The band gap is 5.49 eV for Y3GaO6, 3.98 eV for Ga1.4In0.6O3, 2.5 eV for manganese gallium selenide and 0.93 eV for SrGa2Te4.